It takes 1.88 eV to lift an electron across the band gap of Cu2CdGeS3.2Se0.8.

For GaS0.37Se0.63, $E_g$ = 2.24 eV.

Ga2Se0.3Te2.7 has a 1.15 eV band gap.

AgAlP2Se6 is a semiconductor. Its band gap is 2.42 eV.

RhSe3 is known to have a band gap of 0.7 eV.

For Cs2HgSe2, the band gap is 2.9 eV.

The band gap in Tl6SeI4 amounts to 1.86 eV.

With a band gap of approximately 1.6 eV, Nd2Se3 is a semiconductor.

The conduction band of BaZnGeSe4 lies approximately 2.46 eV above its valence band.

RbPAuSe3 is a semiconductor whose band gap is approximately 1.95 eV.